Experiments find that MnCoGe (Pnma, polycrystal, 2 K) has a saturation moment per atom of 1.29 μB.

Experiments find that Fe0.25Co0.25Ni0.25Pt0.25 (Fm-3m, 50 K) has a saturation moment per atom of 1.464 μB.

Experiment gives Ni0.458Fe0.542 (Fm-3m, 2 K) a saturation moment per atom of 1.727 μB.

Experiment gives NdMnSi2 (Cmcm, powder, 4.2 K) a saturation moment per atom of 1.025 μB.

Experiments find that Fe0.904Mn0.096Al0.5B (Cmmm, 2 K) has a saturation moment per atom of 0.472 μB.

Experiment gives Y2Fe17 (R-3m, powder, 10 K) a saturation moment per atom of 1.737 μB.

Experiments find that Sr2CoGe2O7 (P-421m, in the basal plane, 1.4 K) has a saturation moment per atom of 0.285 μB.

Experiments find that Fe0.72Pt0.28 (Fm-3m) has a saturation moment per atom of 2.09 μB.

Experiment gives Ca3(CoO3)2 (R-3c, 10 K) a saturation moment per atom of 0.4182 μB.

Experiments find that Fe3GaTe2 (P63/mmc, hexagonal layered, 2 K) has a saturation moment per atom of 0.8039 μB.

Experiment gives FeCu (Fm-3m, 0 K) a saturation moment per atom of 1.162 μB.

Experiment gives BaRuO3 (Pm-3m, 3C cubic perovskite) a saturation moment per atom of 0.16 μB.

Experiment gives CrNi8 (Fm-3m, 5 K) a saturation moment per atom of 0.0415 μB.

Experiment gives GdV6Sn6 (P6/mmm, MgFe6Ge6-type hexagonal, 2 K) a saturation moment per atom of 0.5385 μB.

Experiments find that Ce(CoAs)2 (I4/mmm, 2 K) has a saturation moment per atom of 0.2 μB.

Experiments find that Mn4N0.8 (Pm-3m, 77 K) has a saturation moment per atom of 0.09375 μB.